| Material | Forbidden gap (eV) |
|---|---|
| Li2GeTeO6 | 4.65 |
| lithium peroxide (Li2O2) | 3.0 |